Band-gap energy
- C₁₆H₂₄Cl₄CuN₂: 2.53 eV
- CF0.5: 2.2 eV
- CdCNi₃: 0 eV
- PuB₂C: 0 eV